cobalt gallate (CoGa2O4)
Band gap: 3.55 eV

In0.91Ga0.09As
Band gap: 0.47 eV

In0.7Ga0.3As
Band gap: 0.58 eV

CuGa0.25In0.75Se2
Band gap: 1.13 eV